Experimental results

formula, source, value [kbar]
KCl (Fm-3m): Pressure at which rock-salt (B1) KCl transforms to the denser CsCl-type (B2) structure under compression, lab-measured, 19.68
"Pb (Fm-3m, 295 K): Pressure at which compressed fcc lead transforms to the hcp phase at room temperature (recommended experimental value, uncertainty 6 kbar)", lab-measured, 134
"Ti (P6/mmm, 293 K): Equilibrium pressure at 20 °C between hcp (alpha) Ti and omega (P6/mmm) Ti, found with shear applied under pressure to overcome the hysteresis; hcp is the stable phase below this pressure and omega above it", lab-measured, 20
"CuBr (F-43m): Pressure at which zinc-blende CuBr transforms to the tetragonal high-pressure phase (centre of a very narrow transition range, ±5 kbar)", lab-measured, 46
"CeRh2Si2 (I4/mmm, body-centred tetragonal): suppression of AF1 order (AF1 to paramagnetic), Pc", lab-measured, 9.8
"Te (P3121, 295 K): Approximate pressure at which semiconducting trigonal Te I transforms to metallic Te II at room temperature", lab-measured, 43
"Tl (P63/mmc): Pressure of the triple point of Tl at which the hcp, bcc and fcc phases have equal Gibbs energy (at 110 degC)", lab-measured, 37
"AlAgS2 (I-42d): Hydrostatic pressure at which chalcopyrite (I-42d) AgAlS2 is reported to transform, on compression, to the denser trigonal P3m1 phase. Positive means chalcopyrite is the stable form at ambient pressure. It is a reported transformation pressure with no temperature stated, not necessarily the equilibrium boundary", lab-measured, 25